Measured properties

Experiments find that ZnSiAs2 (I-42d, 295 K) has a hole mobility of 170 cm²/(V s). Experiment gives C10H8 (P21/c, along b, 300 K) a hole mobility of 1.34 cm²/(V s). Experiment gives RbZn4As3 (P4/mmm, polycrystal, 97% dense, 3.5e+17 carriers per cm³, Hall, 295 K) a hole mobility of 9.65 cm²/(V s). Experiment gives Pb0.6Sn0.4Se0.6Te0.4 (Fm-3m, 3.1e+19 carriers per cm³, Hall, 295 K) a hole mobility of 251.7 cm²/(V s). Experiments find that YbZn2Sb2 (P-3m1, 1.1e+20 carriers per cm³, Hall, 295 K) has a hole mobility of 119 cm²/(V s). Experiment gives Cu1.85Zn1.06Sn1.02S4.07 (I-4, 8.1e+17 carriers per cm³, Hall, 300 K) a hole mobility of 45.4 cm²/(V s). Experiment gives Yb(MgBi)2 (P-3m1, polycrystal, 97% dense, 2.9e+18 carriers per cm³, Hall, 295 K) a hole mobility of 131 cm²/(V s). Experiment gives GaSb (F-43m, 300 K) a hole mobility of 1000 cm²/(V s).